Ce₄Sb₃ has a band gap of 0 eV. It is a metal.

Ba₂ScSbO₆ has a 4.2 eV band gap.

Pb₅Sb₄S₁₁ has a band gap of approximately 1.32 eV.

Consider Ca₅In₂Sb₆, which has a band gap of 0.64 eV.